compound, source, band gap [eV]
"Cu1.10Ga1.09Ge0.91S4 (I-42d, diffuse reflectance)", measured, 2.5
"ZrS2 (P-3m1, 1T octahedral layered)", measured, 1.7
"Sr2CdGe2S6O (P-421m, optical)", measured, 3.6
"InSb (F-43m, zinc blende)", measured, 0.2
"Sb2S1.47Se1.53 (Pnma, orthorhombic stibnite-type alloy, UV-vis-NIR transmission)", measured, 1.3
"CdIn2S4 (Fd-3m, electrical measurements, 0 K)", measured, 2.2
"SrTiO3 (I4/mcm, perovskite, photoluminescence, 8 K)", measured, 3.2
"BaSnO3 (Pm-3m, cubic perovskite, optical absorption, 300 K)", measured, 3.0
"Ga2O3 (C2/m, film, transmittance and reflectance)", measured, 5.1
Sb2Te3 (R-3m), measured, 0.3
"ScTlS2 (P63/mmc, optical)", measured, 1.5
Hg3Te2Br2 (I213), measured, 2.5
"Sr1.94Ca0.06NiWO6 (I4/m, doped, tetragonal double perovskite, UV-vis diffuse reflectance, 300 K)", measured, 3.1
"Er3GaS6 (Cmc21, powder, optical absorption edge)", measured, 3.1
"Bi1.5Sb0.5Te1.7Se1.3 (R-3m, infrared reflectance and ellipsometry, 10 K)", measured, 0.3
"ZnSiP2 (I-42d, experimental pseudodirect gap quoted from Landolt-Börnstein)", measured, 2.1